According to lab measurements, La(GeRu)2 (I4/mmm, polycrystal) has a unit cell of a = 4.314 Å, c = 10.129 Å.
In the laboratory, HfAl0.96Zn2.04 (Pm-3m) shows a unit cell of a = 4.037 Å.
In the laboratory, TmSnRh (P-62m) shows a unit cell of a = 7.537 Å, c = 3.69 Å, 20.17 Å³ per atom.
In the laboratory, C8H7ClO2Ru (P21/c, 150 K) shows a unit cell of b = 9.919 Å.
In the laboratory, NaLi2N (Cmmm) shows a unit cell of a = 3.698 Å, b = 6.365 Å, c = 4.6 Å, 13.53 Å³ per atom.
In the laboratory, InCl3 (C2/m, 229.99 K) shows a unit cell of a = 6.415 Å, b = 11.09 Å, c = 6.292 Å.
In the laboratory, TiAg8S6 (Pna21) shows a unit cell of a = 15.095 Å, b = 7.462 Å, c = 10.641 Å, 19.98 Å³ per atom.
According to lab measurements, La3SbC2 (P21/m, 290 K) has a unit cell of a = 4.499 Å, b = 10.342 Å, c = 6.778 Å.
In the laboratory, Cu0.9InMn0.1Te2 (I-42d, 295 K) shows a unit cell of a = 6.214 Å, c = 12.476 Å.
According to lab measurements, C3H5O3N10 (P-1, 173 K) has a unit cell of 9.89 Å³ per atom.
According to lab measurements, NaGe2N3 (Cmc21, powder) has a unit cell of a = 9.866 Å, b = 5.783 Å, c = 5.122 Å.
According to lab measurements, CsLaZnTe3 (Cmcm, 153 K) has a unit cell of a = 4.536 Å, b = 16.62 Å, c = 12.085 Å, 37.97 Å³ per atom.